Some typical values of the band gap are 2.82 eV for Ce₃Br(SiS₄)₂ and 1.9 eV for CsSn0.66Ge0.34Br3.